For K₁₀Zn₄Ge₄S₁₇, the band gap is about 3.34 eV.

Cd0.9Zn0.1Te possesses a band gap of approximately 1.57 eV.

Ru₂YZn₂₀ has no band gap: it is a metal.

Zn₄In₂S₇ exhibits a band gap of around 2.79 eV.